UPt₂Sn
Band gap: 0 eV

PbTa₂V₂O₁₁
Band gap: 2.24 eV

PbVO₃Cl
Band gap: 2.25 eV

V₃Si
Band gap: 0 eV

DyVO₄
Band gap: 3.72 eV

CaV₂O₄
Band gap: 0.07 eV

KVO₃
Band gap: 3.1 eV

V₂O₃
Band gap: 0.6 eV

LiVO₃
Band gap: 3.1 eV

V₃Re
Band gap: 0 eV